| Crystal | Eg (eV) |
|---|---|
| RuGe | 0.15 |
| CsSmGeSe4 | 2.2 |